Table 2. Forbidden gap of some solids
Material	$E_g$ (eV)
LiGa0.55In0.45Te2	1.84
GaAs0.4P0.6	2.1
Cu2Ga2.4ZnS5.6	2.3
Cu0.11Li0.89GaO2	3.0
InGaS3	2.73
Ga0.4In1.6Se3	2.04
gallium fluoride (GaF3)	9.8
Li0.5Zn0.5Ge1.5Ga0.5N3	3.27
Zn0.12Mn0.88Ga2Se4	2.65
PbGa2S4	2.38